Table 8. Band gap of some solids
Material	Eg (eV)
EuAgSeF	2.11
EuCuAs	0
EuFBiS2	0
EuAuAs	0
EuGa2Te4	1.1
Eu4O4Se3	1.26
EuPdIn	0
Eu(CdSb)2	0.52
Eu2CuO4	1.7
EuIr4In2Ge4	0.26